Iridium disulphide is a semiconductor. Its band gap is approximately 0.9 eV. What is the band gap of Ir3Si5? It is around 1.2 eV. With a band gap of around 1.49 eV, iridium(III) iodide (IrI3) is a semiconductor. What is the band gap of CeIr3? It has none, as it is a metal. ThIrSi has no band gap: it is a metal. La3Ir3O11 exhibits a band gap of 0.06 eV.